Experimental results

When Li2MnO2F (Fm-3m) is measured, the unit cell is a = 4.15 Å.
Researchers measured KPH4C2O6 (P21, 90 K) and found that its unit cell is 10.80 Å³ per atom.
When EuPd2Sb2 (P4/nmm) is measured, the unit cell is a = 4.624 Å, c = 10.561 Å.
When Au (Fm-3m, film, 38 nm) is measured, the unit cell is a = 4.082 Å.
Researchers measured CaFeSi2O6 (C2/c) and found that its unit cell is 11.25 Å³ per atom.
Researchers measured H9C6SNO4 (P21/c, 223 K) and found that its unit cell is 9.81 Å³ per atom.
Researchers measured Y3TaO7 (C2221) and found that its unit cell is a = 7.424 Å, b = 10.476 Å, c = 7.452 Å, 13.17 Å³ per atom.
Researchers measured Cs2CuBr4 (Pnma, powder) and found that its unit cell is a = 10.17 Å, b = 7.956 Å, c = 12.915 Å.